| Compound | Band gap (eV) |
|---|---|
| SrPt₂ | 0 |
| Sr₃GeOSe₄ | 3.52 |